Table 7. Band-gap energy of some solids
Material	Eg (eV)
lanthanum lutetium oxide (LaLuO3)	5.6
LuGa3	0
Lu0.5Ho0.5VO4	3.68
Lu2Fe3Si5	0